What is the band gap of Cs? It has none, as it is a metal.

The conduction band of Cs2NaInCl6 lies approximately 4.9 eV above its valence band.

The band gap of CsPbBr2.4Cl0.6 is about 2.41 eV.

The accepted value for the band gap of Cs2CdGe3S8 is 3.38 eV.

It takes 2.85 eV to lift an electron across the band gap of Cs3Sb1.7Bi0.3Cl9.

CsBi2 is metallic, so its band gap is 0 eV.